LiAg3(RuO3)2 is a narrow-gap material whose gap is approximately 0.1 eV. Ruthenium diarsenide exhibits a gap of 0.8 eV.